Reported measurements

In the laboratory, TiGe2 (Fddd, powder) shows a unit cell of a = 8.611 Å, b = 5.031 Å, c = 8.789 Å. According to lab measurements, C36H30O6 (P-1, 100 K) has a unit cell of a = 5.029 Å, b = 7.477 Å, c = 19.701 Å. According to lab measurements, GaAs (P63mc, powder) has a unit cell of a = 3.989 Å, c = 6.564 Å. According to lab measurements, SrBPO5 (P3221) has a unit cell of a = 6.885 Å, c = 6.87 Å, 11.75 Å³ per atom.